Some typical values of the band gap are 0 eV for NbN0.8, 4.7 eV for SrLiAl3N4, 0 eV for Mo2N, 1.5 eV for CuTaN2, 4.9 eV for BaYSi4N7, 0 eV for La3Ni2B2N3, 0 eV for NpN, 4.15 eV for Li3GaN2, 2.1 eV for C4H19Cs19Hg7N4Se19 and 3.24 eV for Bi2O2(OH)(NO3).